The bandgap is 4.1 eV for K3Ta3Si2O13, 3.29 eV for KTiAsO5, 1.71 eV for K2ZnSn2Se6, 6.2 eV for potassium nickel trifluoride (KNiF3), 0.5 eV for K2V3O8 and 1.93 eV for KPAuSe3.